| compound | unit cell, measured |
|---|---|
| Ba7B4S13 (C2/c) | 25.84 Å³ per atom |
| In1.826Sn0.174O3.057 (Ia-3, nanostructure) | a = 10.134 Å |
| ErSn1.1Ge0.9 (Cmcm, ZrSi2-type orthorhombic, 300 K) | a = 4.224 Å, b = 16.061 Å, c = 4.039 Å |
| ErCrO3 (Pnma) | a = 5.516 Å, b = 7.519 Å, c = 5.223 Å, 10.83 Å³ per atom |
| BaPbO3 (C2/m) | 15.47 Å³ per atom |
| C7H8Cl2HgN4 (P21/m, powder, monoclinic 1D coordination chain, 298 K) | a = 8.348 Å, b = 9.431 Å, c = 6.864 Å |
| MgCl2O8 (P21/c, 296 K) | 12.82 Å³ per atom |
| TlMnF3 (Pm-3m) | a = 4.26 Å |
| HoSiIr (Pnma) | a = 6.77 Å, b = 4.175 Å, c = 7.443 Å, 17.53 Å³ per atom |
| Ge2RuC4Cl6O4 (P21) | 23.29 Å³ per atom |
| V9Pt16 (Fm-3m) | a = 3.864 Å |
| V3S4 (P63/m, 100 K) | a = 9.099 Å, c = 3.297 Å, 16.89 Å³ per atom |
| Hg3AsSe4Br (P63mc, 293 K) | a = 7.714 Å, c = 9.485 Å |
| PrFe2Si2 (I4/mmm) | a = 4.021 Å, c = 10.026 Å, 16.21 Å³ per atom |
| SrZr0.527Ti0.473O3 (Pm-3m) | a = 3.998 Å |
| Gd2AlGe2 (C2/c) | 21.62 Å³ per atom |
| BaMn3P3O12 (Imma, 296 K) | a = 10.304 Å, b = 14.016 Å, c = 6.713 Å, 12.76 Å³ per atom |
| Ba5Ga5Pb (P-6m2) | a = 6.018 Å, c = 10.915 Å |
| NaBH8C4O4 (C2/c, 113 K) | 9.01 Å³ per atom |
| Lu6MoO12 (R-3, powder) | a = 9.594 Å, c = 9.127 Å |
| Ba2La2Co(TeO6)2 (R-3, powder, 295 K) | a = 5.693 Å |
| La3SbO3 (C2/m, 293 K) | a = 13.856 Å, b = 4.105 Å, c = 12.343 Å |
| AgH4CSN2Cl (Pbca, 100 K) | a = 7.019 Å, b = 16.799 Å, c = 8.464 Å, 12.47 Å³ per atom |
| YCl3O6 (P2/c) | 24.24 Å³ per atom |
| TlFeI3 (Pnma) | a = 9.967 Å, b = 4.241 Å, c = 15.981 Å, 33.77 Å³ per atom |
| MnGa (R-3m) | a = 12.605 Å, c = 8.042 Å |
| TbNiAl3 (Pnma, polycrystal) | b = 4.054 Å |
| SmAlGe (I41md, powder, LaPtSi-type tetragonal, 300 K) | a = 4.193 Å, c = 14.573 Å |
| Al13Co4 (Pmn21) | a = 8.158 Å, b = 12.342 Å, c = 14.452 Å |
| AgNiO2 (P63/mmc, powder, 300 K) | a = 2.939 Å, c = 12.25 Å |
| Zn0.95Cu0.05Ga2O4 (Fd-3m) | a = 8.332 Å |
| K2PtCl6 (Fm-3m, 22 K) | a = 9.665 Å, 25.08 Å³ per atom |